The band gap of In0.821Ga0.179As is 0.54 eV.

The band gap of AgAs2La is 0 eV, as it is metallic.

NaAsSe2's band gap is approximately 1.87 eV.

Eg(trizinc diarsenide) = 0.93 eV.

What is the band gap of ThAsSe? It has none, as it is a metal.

The band gap of B12As2 is 3.47 eV.